Band-gap energy
- Re₂Y: 0 eV
- ReBe₂₂: 0 eV
- NbRe: 0 eV
- rhenium: 0 eV
- Re₆Se₈Cl₂: 1.58 eV
- rhenium disilicide: 0.13 eV